Another example is NaZrCuSe3, with a forbidden gap of around 1.0 eV.

E_g(La5Cu6O4S7) = 2.0 eV.